Laboratory data

Experiments find that Cu11V6O26 (P-1, film, spectroscopic ellipsometry) has a band gap of 1.83 eV.
Experiment gives MnO (Fm-3m) a band gap of 3.9 eV.
Experiments find that CaTiO3 (Pnma, orthorhombic perovskite) has a band gap of 3.5 eV.
Experiments find that Al0.23In0.02Ga0.75N (P63mc, room-temperature ellipsometry, in the basal plane) has a band gap of 3.74 eV.
Experiment gives Si(Bi3O5)4 (I23, spectroscopic ellipsometry) a band gap of 3.25 eV.
Experiments find that CdTe (F-43m, film, cubic zinc blende, UV-visible absorption) has a band gap of 1.5 eV.
Experiment gives PbBiO2Br (I4/mmm, optical absorption edge) a band gap of 2.47 eV.
Experiment gives Cs2AgBiBr6 (Fm-3m, film, cubic double perovskite (elpasolite), photothermal deflection spectroscopy) a band gap of 2.25 eV.
Experiment gives Sr2ZnGe2S6O (P-421m, optical) a band gap of 3.73 eV.
Experiments find that GaSb0.942Bi0.058 (F-43m, zinc blende alloy, Fourier-transform photoluminescence) has a band gap of 0.63 eV.
Experiments find that Pb0.85Sn0.15Te (Fm-3m, optical absorption edge, 0 K) has a band gap of 0.11 eV.
Experiment gives MgTi2O5 (Cmcm, optical absorption edge) a band gap of 3.35 eV.
Experiments find that Cd2GeO4 (Pnma, powder, photoelectrolysis spectra) has a band gap of 3.15 eV.
Experiments find that MnCN2 (R-3m, powder, N K-edge X-ray emission and absorption, 295 K) has a band gap of 3.4 eV.
Experiment gives FeSi (P213, B20 cubic chiral, electrical resistivity) a band gap of 0.06 eV.
Experiment gives Sr0.95Ti0.995Cu0.005O3 (Pm-3m, diffuse reflectance) a band gap of 3.3 eV.
Experiment gives GaV4Se8 (R3m, rhombohedral lacunar spinel, infrared reflectivity, 30 K) a band gap of 0.21 eV.
Experiment gives BaCd2As2 (P-3m1, powder, photoluminescence) a band gap of 0.73 eV.
Experiment gives Bi0.86Sb0.14 (R-3m, fit to thermopower against temperature) a band gap of 0.03 eV.
Experiments find that Sb2S3 (Pnma, film, orthorhombic stibnite, UV-vis absorption, 300 K) has a band gap of 1.78 eV.
Experiment gives LiAg3(RuO3)2 (C2/m, powder, optical conductivity) a band gap of 0.1 eV.
Experiments find that BiOCl (P4/nmm, powder, optical absorption edge) has a band gap of 3.29 eV.
Experiments find that CrNbO4 (P42/mnm, UV-vis diffuse reflectance) has a band gap of 2.39 eV.
Experiments find that In2S3 (I41/amd, film, beta, tetragonal defect spinel) has a band gap of 2.1 eV.